Table 1. Band gap of some solids
Material	Eg (eV)
GdBi2ClO4	2.34
RbCl	8.29